ZrSe3's energy gap is around 1.1 eV. Zr5Re24 has an energy gap of 0 eV. It is a metal. La2TiZnO6 is characterized by an energy gap of 3.9 eV. The energy gap in PrZnAsO amounts to around 1.9 eV. For Zn0.11Cd0.89Se, the energy gap is approximately 1.82 eV. The energy gap of ZnF2 is about 7.0 eV.